CsB₃O₅ exhibits a band gap of 7.42 eV. BaPb0.75Bi0.25O3 is metallic, so its band gap is 0 eV. Ba₂SrSc₂Cu₂S₂O₅'s band gap is about 3.12 eV. It takes 3.5 eV to lift an electron across the band gap of Nd₂Sn₂O₇. V₂O₃'s band gap is 0.6 eV. The band gap of Ba₃Zn₆(TeO₆)(Si₂O₇)₂ is around 4.4 eV. It takes about 3.0 eV to lift an electron across the band gap of TiO₂ (rutile). For Fe₂O₃, $E_g$ = 2.2 eV. YSeBO₂ has a 3.45 eV band gap. The band gap in Dy₂O₃ amounts to approximately 5.0 eV.